Table 7. Band gap of some solids
Material	Eg (eV)
AgAlO2	2.95
Cs2InAgBr6	2.36